E_g(NaHfCuSe3) = 1.3 eV. PbTe0.65Se0.35 is characterized by a band gap of approximately 0.3 eV. AgTlSe2 is known to have a band gap of around 0.72 eV. Pb2Nb2Se4O15 is characterized by a band gap of about 3.15 eV. Cu2.03Zn1.04Ge0.66Si0.31Se4 exhibits a band gap of 1.47 eV. CuRh2Se4 has a band gap of 0 eV. It is a metal. Cs2SnAs2Se9 (E_g = 1.45 eV) is a semiconductor. SrGeOSe2 is a wide-gap material whose band gap is 3.16 eV. LaSeF (P4/nmm) is a semiconductor whose band gap is about 2.2 eV. The valence and conduction bands of Cs2MgGe3Se8 are separated by around 2.04 eV.